What is the band gap of MnAs3H4S6N? It is 2.08 eV.

C28H20F4N6's band gap is approximately 0.81 eV.